Values from experiment

- Bi2Er6Mn (P-62m, by neutron diffraction): Curie temperature (lab-measured) 100 K
- Co2B (I4/mcm, by magnetisation measurements, on a single crystal): Curie temperature (lab-measured) 426 K
- BaFe12O19 (P63/mmc, on a single crystal): Curie temperature (lab-measured) 740 K
- NdFe4P12 (Im-3, of the Nd moments, for Nd): Curie temperature (lab-measured) 1.9 K